Table 2. Band gap of some solids
Material	Eg (eV)
TlMo₆O₁₇	0
Ba₂CaWO₆	3.6
SrPd₃O₄	0.22
MgMoO₄	4.97
EuO	1.12
Ba₂SrSc₂Cu₂S₂O₅	3.12
Li₂O₂	3.0
K₃Ta₃Si₂O₁₃	4.1
LiBiO₃	1.63
Dy₂Mo₂O₇	0.17